Going from B₆Si to BS, the band gap rises from 0.5 eV to 3.1 eV.

RbBe₂BO₃F₂ is an insulator. Its band gap is around 8.18 eV.

For FeB₄, the band gap is zero.

It takes approximately 3.91 eV to lift an electron across the band gap of KSr₄B₃O₉.

What is the band gap of YbNi₂B₂C? It has none, as it is a metal.